Reported measurements

BaCuP2O7 (P-1, roughly, by nuclear magnetic resonance, on a polycrystal) by measurement -> Néel temperature 0.8 K
LuFeO3 (Pnma) by measurement -> Néel temperature 620 K
FeTe2ClO5 (P21/c, by specific heat, on a single crystal) by measurement -> Néel temperature 12 K
MnO (Fm-3m, by neutron diffraction, on a single crystal) by measurement -> Néel temperature 118 K
Pd2SnU2 (P4/mbm) by measurement -> Néel temperature 41 K
NaCrSe2 (R-3m, by magnetic susceptibility, on a single crystal) by measurement -> Néel temperature 39 K
AlTm (Pbcm, by magnetisation measurements) by measurement -> Néel temperature 10 K
MnTe2 (Pa-3, roughly, from the magnetisation's temperature dependence, on a single crystal) by measurement -> Néel temperature 87 K
ErAgGe (P-62m, by magnetisation, resistivity and heat capacity, on a single crystal) by measurement -> Néel temperature 3.1 K
Nd3RuO7 (P21/m, of the Ru moments, by heat capacity, for Ru) by measurement -> Néel temperature 19 K
Eu2Sn5Au2 (P21/m, give or take 0.5, by magnetic measurements) by measurement -> Néel temperature 5.8 K
SmMnO3 (Pnma, roughly, of the Mn moments, for Mn) by measurement -> Néel temperature 60 K
SrMnBi2 (I4/mmm, by neutron diffraction, on a single crystal) by measurement -> Néel temperature 295 K
EuNi2Ge2 (I4/mmm, of the Eu moments, on a single crystal, for Eu) by measurement -> Néel temperature 31 K
CeHRuSi (P4/nmm, of the Ce moments, the upper of two magnetic transitions, by magnetisation and specific heat, for Ce) by measurement -> Néel temperature 7.5 K
BaNd2ZnO5 (I4/mcm, from the heat capacity, on a polycrystal) by measurement -> Néel temperature 1.6 K
Mn4Ta2O9 (P-3c1, by neutron diffraction, on a powder) by measurement -> Néel temperature 102 K
HoNi2B2C (I4/mmm, of the Ho moments, the highest of three magnetic transitions, by ac calorimetry, on a single crystal, for Ho) by measurement -> Néel temperature 6 K
CrSBr (Pmmn, by neutron diffraction, on a single crystal) by measurement -> Néel temperature 132 K
Cs2ReCl6 (Fm-3m, give or take 0.6, from the magnetic susceptibility, on a polycrystal) by measurement -> Néel temperature 9.4 K
CoBr2 (P-3m1) by measurement -> Néel temperature 19 K
MnPSe3 (R-3, by neutron scattering) by measurement -> Néel temperature 74 K
CeAlPd (Pmmn, roughly, by heat capacity, on a polycrystal) by measurement -> Néel temperature 2.5 K
Ta2CrO6 (P21/c, by neutron diffraction, on a powder) by measurement -> Néel temperature 10 K
ErMn2O5 (Pbam, of the Mn moments, by neutron diffraction, on a single crystal, for Mn) by measurement -> Néel temperature 44 K
BaNi2As2O8 (R-3, give or take 2, from the magnetic susceptibility) by measurement -> Néel temperature 19 K
ErSb (Fm-3m, the middle of a hysteresis loop, by neutron diffraction, on a single crystal) by measurement -> Néel temperature 3.5 K
CrN (Fm-3m, on heating, from the electrical resistivity, on a polycrystal) by measurement -> Néel temperature 286 K
SrMnO3 (P63/mmc, by magnetic susceptibility) by measurement -> Néel temperature 235 K
LiFeP2O7 (P21, by ac susceptibility, on a single crystal) by measurement -> Néel temperature 27 K
ErNi2B2C (I4/mmm, of the Er moments, by neutron diffraction, for Er) by measurement -> Néel temperature 6 K
Er2Sn2O7 (Fd-3m, give or take 0.005, by magnetisation measurements, on a powder) by measurement -> Néel temperature 0.11 K